composition, source, unit cell
"Ba3Zr2S7 (P42/mnm, n=2 Ruddlesden-Popper, with octahedral rotation)", measured, "a = 7.079 Å, c = 25.437 Å"
"Li6CoO4 (P42/nmc, powder)", measured, "a = 6.539 Å, c = 4.648 Å"
In0.8Ni0.2TaO3.9 (P2/c), measured, a = 4.806 Å
SnSe2 (P-3m1), measured, "a = 3.807 Å, c = 6.128 Å, 25.64 Å³ per atom"
"YTiSi (P4/nmm, powder)", measured, c = 7.543 Å
"AgSC6H4F (P21, powder, monoclinic layered, 298 K)", measured, "a = 7.371 Å, b = 5.935 Å, c = 14.887 Å"
"Li0.96Mn0.03Na0.01Nb0.82Ta2.18O8 (P21/c, 293 K)", measured, "a = 7.442 Å, b = 5.049 Å"
"KPrGeSe4 (P21, 298 K)", measured, 29.20 Å³ per atom
"C12H12MoN2O3 (P21/c, 293 K)", measured, 9.75 Å³ per atom
In1.942Sn0.058O3.021 (Ia-3), measured, a = 10.127 Å
BaCo2Ge2 (I4/mmm), measured, "a = 4.09 Å, c = 11.78 Å"
"C6H8B2F2O5 (Cccm, 100 K)", measured, "a = 12.207 Å, b = 7.329 Å, c = 10.081 Å"
La2Co16.7Nb0.3 (R-3m), measured, "a = 8.52 Å, c = 12.36 Å"
Nb0.15Ti0.84Cr2.01 (Fd-3m), measured, a = 6.939 Å
TaSnS2 (P63/mmc), measured, "a = 3.298 Å, c = 17.4 Å, 20.49 Å³ per atom"
V2Zn2O7 (C2/m), measured, 12.71 Å³ per atom
"Cr0.75Mo0.25Si2 (P6222, 78% dense)", measured, "a = 4.48 Å, c = 6.404 Å"
"Nd2TeO6 (P212121, 293 K)", measured, "a = 5.416 Å, b = 9.298 Å, c = 10.206 Å, 14.28 Å³ per atom"
"Hf0.5Zr0.5O2 (Pca21, film)", measured, a = 5.24 Å
Al2HgS4 (I-4), measured, "a = 5.488 Å, c = 10.26 Å, 22.07 Å³ per atom"
"C6H16I4N2Pb (Pc, 298 K)", measured, 14.30 Å³ per atom
"Mn5PB2 (I4/mcm, powder, 295 K)", measured, "a = 5.533 Å, c = 10.475 Å"
"YNiAl (P-62m, polycrystal)", measured, "a = 7.036 Å, c = 3.839 Å"
"Na2FeH4C5N6O3 (Pnnm, 11 K)", measured, "a = 6.124 Å, b = 11.837 Å, c = 15.547 Å, 13.42 Å³ per atom"